Band-gap energy
- V3Au: 0 eV
- CsCdAuS2: 3.06 eV
- EuAuAs: 0 eV
- AuGa2: 0 eV
- KB3P2S10: 3.49 eV
- UB2C: 0 eV
- Ga4B2O9: 4.46 eV
- Fe2B: 0 eV
- VB: 0 eV
- AlSnBO4: 3.73 eV